Table 3. Energy gap of some solids
Material	Eg (eV)
Na2ZnSn2S6	2.71
NaIn0.9Fe0.1O2	2.8